| Crystal | E_g (eV) |
|---|---|
| ScCuCa0.05O2 | 3.93 |
| Ca5Sb2(NH)2 | 1.88 |
| CaB6 | 1.0 |
| Ca3GeO | 0.8 |
| Ca6Sb0.94Bi1.06N2 | 1.1 |
| CaNbO2N | 2.0 |